Band-gap energy
- BiOBr: 2.75 eV
- Hg4BiSe2Cl5: 2.53 eV
- Bi2Te1.6S1.4: 0.2 eV
- RhBi2: 0 eV
- Ge(BiTe2)2: 0.2 eV
- CsBi4Te6: 0.1 eV
- AgBi3S5: 0.6 eV
- AgBiI4: 1.72 eV
- Hg4BiS2Cl5: 2.52 eV
- BiI0.3Br0.7: 0.2 eV